The accepted value for the bandgap of Cu3LuS3 is about 1.5 eV. The bandgap in KCeSiS4 amounts to around 2.68 eV. CdGa2S4 has a bandgap of 3.44 eV. The valence and conduction bands of RuAsS are separated by around 1.2 eV.